Cd(LuS₂)₂ ($E_g$ = 2.5 eV) is a semiconductor.

It takes around 1.55 eV to lift an electron across the forbidden gap of CdSiAs₂.

K₆CdTe₄'s forbidden gap is 2.51 eV.

What is the forbidden gap of Cd₂GeO₄? It is approximately 3.15 eV.

What is the forbidden gap of CdS (wurtzite)? It is approximately 2.42 eV.

The conduction band of Cd0.56Mg0.44Se lies approximately 2.7 eV above its valence band.

Take the forbidden gap of CdBr₂ to be around 4.5 eV.

SrCdSnSe₄ is a semiconductor whose forbidden gap is 1.54 eV.

Take the forbidden gap of Pb0.1Cd0.9I2 to be 2.96 eV.

CdTe has a forbidden gap of 1.48 eV.